Measured properties

- Si (Fd-3m): Sum of the formation and migration enthalpies of one Si self-interstitial, measured as the activation enthalpy of interstitial-mediated self-diffusion at high temperature: value (experimental) 4.95 eV
- GaP (F-43m, 80 K): Valence-band tetragonal shear deformation potential b, -1.3 ± 0.15 eV per unit strain (Pikus-Bir convention, tension positive). It sets the heavy/light-hole splitting 2|b(e_zz - e_xx)|; negative means the mJ = 3/2 band moves down under compression along the axis. From uniaxial stress, with estimated elastic compliances: value (experimental) -1.3 eV
- GaN (P63mc, film): Burstein-Moss shift of the optical edge of GaN with about 1e20 cm-3 Ge relative to undoped GaN (positive: to higher energy), fitted as a rigid shift of the refractive-index spectrum to ellipsometry data, which the authors trust more than their reflectometry: value (experimental) 0.059 eV
- TiO2 (I41/amd, powder): Optical band gap of oxygen-rich anatase calcined at 600 °C, down from 3.15 eV in the control; the authors attribute the narrowing to interstitial oxygen, whose amount was not determined: value (experimental) 3 eV
- InCuTe2 (I-42d, 80 K): Band-gap bowing parameter of CuIn1-xAlxTe2 at 80 K: the x^2 coefficient of Eg = 1.00 + 0.74x + 0.44x^2 eV over Al fraction x = 0 to 1 (positive: the gap lies below the straight line between CuInTe2 and CuAlTe2): value (experimental) 0.44 eV
- Sb2Se3 (Pnma, film): Depth below the conduction band minimum of electron trap E1 in Se-poor Sb2Se3, assigned to the Se vacancy on the site the authors call Se2 (assignment by comparison with earlier DFT and DLTS; site coordination not stated): value (experimental) 0.288 eV
- In2O3 (R-3c, nanostructure): Band gap of oxygen-deficient, hydroxylated corundum-type In2O3 nanocrystals with an XPS O-vacancy signal of 21.35 at.% (hydroxide 20.64 at.%). It is the least vacancy-rich of three samples; the gap falls to 2.88 eV as the vacancy signal rises to 30.00 at.%: value (experimental) 3.01 eV
- CdSe (F-43m, film): Band-gap bowing parameter b of zinc-blende CdTe(1-x)Se(x), with Eg = x Eg(CdSe) + (1-x) Eg(CdTe) - b x(1-x); positive b means the alloy gap lies below the straight line between CdSe and CdTe. Fitted to Te-rich films (Se fraction 0 to 0.5), with the CdSe end point taken from the literature: value (experimental) 0.78 eV
- Te2Mo (P63/mmc, film, 1 layer): Splitting between the two highest valence bands at K (upper minus lower, from spin-orbit coupling) in monolayer MoTe2: value (experimental) 0.212 eV
- TiSi2 (Cmcm, film): Activation energy (kinetic barrier, not an enthalpy) of the C49-to-C54 transition in arsenic-containing polycrystalline TiSi2 films formed on Si implanted with 2e15 As/cm2; the barrier rises with arsenic content, to 7.8 eV at 5e15 As/cm2: value (experimental) 3.5 eV
- ZnP2 (P21/c, monoclinic beta-ZnP2 type, 1.8 K): c in Eg(x) = Eg1 - (Eg1 - Eg2)x + c x(1-x), x = As fraction; positive sign of the c term as printed; unit implied by eV gaps: value (experimental) 0.05 eV
- GaN (P63mc, film): Fundamental band gap of zinc-blende (cubic) GaN, against 3.43 eV for wurtzite GaN in the same study: going from wurtzite to zinc blende lowers the gap by 0.18 eV: value (experimental) 3.25 eV
- Cu2O (Pn-3m, film, 5 K): Photon energy of the below-gap photoluminescence band attributed to Cl dopants in Cu2O at 5 K (a dopant-related emission that grows with Cl content, not the band gap): value (experimental) 1.902 eV
- Ni (Fm-3m): Migration enthalpy (barrier for one jump) of a single Ni vacancy in fcc nickel, taken as the measured self-diffusion activation enthalpy minus the measured vacancy formation enthalpy, ±0.1 eV: value (experimental) 1.1 eV
- TaNO (P21/c, powder): Approximate optical band gap of orange gamma-TaON (C2/m, VO2(B) type). This is the gap itself, not a shift; it is narrower than the about 2.6 eV that the source gives for yellow P21/c beta-TaON: value (experimental) 2.15 eV
- GaN (P63mc, film): Optical absorption edge of heavily Si-doped GaN at the top of a doping series (electron concentrations up to 2.9e20 cm-3), up from 3.49 eV at the low end of the series. It includes Burstein-Moss filling of the conduction band, so it is not the fundamental gap: value (experimental) 3.72 eV
- AlN (P63mc, film): Activation energy for migration of interstitial (not substitutional) Na in AlN: upper end of the 2.0 to 3.1 eV range estimated from the measured change of Na from interstitial to Al sites on annealing at 600 to 900 °C: value (experimental) 3.1 eV
- UO3 (P212121, film): Indirect optical band gap of alpha-UO3 (the polymorph conventionally described as P-3m1), measured on an epitaxial film. This is the gap of the alpha phase itself, not a difference from the P212121 high-pressure phase, which was not measured: value (experimental) 2.26 eV
- PbSe (Fm-3m): Arrhenius activation energy of Pb self-diffusion in undoped PbSe at 400-800 C, which the authors attribute mainly to Pb interstitials (a positive diffusion barrier, not the interstitial's formation energy): value (experimental) 0.83 eV
- BaTiO3 (P4mm, along c): Room-temperature band gap of tetragonal (P4mm) BaTiO3 for light polarised along the ferroelectric axis, against 3.27 eV perpendicular to it, a splitting that the cubic phase cannot have; estimated indirectly from an exponential absorption edge: value (experimental) 3.38 eV
- AlNi (Pm-3m): Migration enthalpy (barrier to motion) of thermal vacancies in Al-rich B2 Ni47Al53 (+/- 0.1 eV). The length-change method does not resolve the sublattice, so it is not specific to the Al vacancy: value (experimental) 1.8 eV
- InSe (R3m): Thermal activation energy of holes from the Zn-related acceptor in dilutely Zn-doped InSe (positive = level above the valence-band maximum), from the slope of the Hall coefficient against inverse temperature: value (experimental) 0.31 eV
- Zn(InSe2)2 (I-42m, film): Indirect optical gap common to nanocrystalline ZnIn2Se4 films 500 to 790 nm thick: their refractive and absorption indices did not change with thickness over this range, so one gap (not a shift) is given for all: value (experimental) 1.76 eV
- ZnSe (F-43m, 295 K): Room-temperature band-gap bowing parameter b of ZnSe1-xTex, in Eg = (1-x)Eg(ZnSe) + x Eg(ZnTe) - b x(1-x), fitted to crystals with x from 0 to 0.4 and ZnTe; positive b means the gap lies below the linear interpolation: value (experimental) 1.45 eV
- GaN (P63mc, film): Hydrostatic (volume) deformation potential dEg/dlnV of the band gap of wurtzite GaN, from the pressure shift of photoluminescence (negative: the gap widens as the volume shrinks): value (experimental) -9.36 eV
- ZnO (F-43m, film): Energy of the direct optical transition of ZnO in the rocksalt structure at 10 GPa, lying above its 2.45 eV indirect gap (the energy itself, not a shift): value (experimental) 4.6 eV
- Cs2TeCl6 (Fm-3m, powder): Indirect optical (Tauc) gap at a pressure of 2.7 GPa and room temperature, down from 2.68 eV at 1 atm: value (experimental) 2.66 eV
- GaSb (F-43m): Ionisation energy of the shallow Ge acceptor in GaSb at dilute doping, approximate; positive means the level lies above the valence-band maximum: value (experimental) 0.009 eV
- Fe2O3 (R-3c, film): Indirect band gap to which hematite films fall when the Ge content Ge/(Ge+Fe) exceeds 6%, down from 2.04 eV in undoped films: value (experimental) 1.88 eV
- GaN (P63mc, film): Height of the acceptor (0/-) level of dilute C on the N site above the valence-band maximum (positive = above the edge), from hole trap Hd: value (experimental) 0.88 eV
- CdO (Fm-3m, film): Widest direct optical gap (the gap itself, with its Burstein-Moss shift) reached in CdO films doped with a nominal 1 to 4 at% Y, up from 2.24 eV in the undoped film: value (experimental) 2.62 eV
- TiO2 (Pbcn, powder): Band gap (indirect) of the unchanged Pbcn phase, TiO2-II, the reference for anatase (about 3.2 eV) and rutile (about 3.05 eV) in the same study. The value is the gap itself, not a difference: value (experimental) 3.18 eV